Bi4Rh is a metal (E_g = 0 eV). What is the gap of RhSe3? It is about 0.7 eV. CeRh2 has a gap of 0 eV. It is a metal. LaRhSn is a metallic conductor, and has no gap. The gap of BaRh2 is 0 eV, as it is metallic. The gap of Zr4Rh2O is 0 eV, as it is metallic. NpRh3 is a metal (E_g = 0 eV). PrB2Rh2C has no gap: it is a metal. Rh17S15 is metallic, so its gap is 0 eV. RhBe2 is a metal (E_g = 0 eV).